{"formula": "BiH10C3S3O11 (P21/c, 293 K)", "source": "experimental", "unit cell": "10.23 Å³ per atom"}
{"formula": "Ca4TiN4 (P-1)", "source": "experimental", "unit cell": "a = 5.976 Å, b = 6.013 Å, c = 8.988 Å"}
{"formula": "Hf0.97Zr0.03C (Fm-3m)", "source": "experimental", "unit cell": "a = 4.642 Å"}
{"formula": "MgMn6Sn6 (P6/mmm, powder)", "source": "experimental", "unit cell": "a = 5.52 Å, c = 9.043 Å"}